Going from CuSbSe2 to CsHfCuS3, the band gap rises from 1.1 eV to 1.7 eV.